MoRh₂
Band gap: 0 eV

CeB₂Rh₂C
Band gap: 0 eV

U₂SnRh₂
Band gap: 0 eV

RhZr₂
Band gap: 0 eV

AsRh
Band gap: 0 eV

Rh₃Th₇
Band gap: 0 eV